Values from experiment

## Bi1.8Pb0.2Pd (I4/mmm, calorimetric)
Measured results
Debye temperature: 157.9 K

## LaFe4P12 (Im-3, polycrystal, calorimetric)
Measured results
Debye temperature: 670 K

## Sr2RuO4 (I4/mmm, elastic, 300 K)
Measured results
Debye temperature: 465 K

## Rh0.6Ru0.4 (Fm-3m, calorimetric)
Measured results
Debye temperature: 527.9 K